La₂C₃ has no band gap: it is a metal.

What is the band gap of Mn₃SnC? It has none, as it is a metal.